Some typical values of the energy gap are 9.8 eV for GaF3, 4.15 eV for CsPbCO3F, 3.88 eV for Na3Sn2ClF6, 3.0 eV for Pb2Ti4O9F2, 11.0 eV for AlF3 and 9.9 eV for CsF.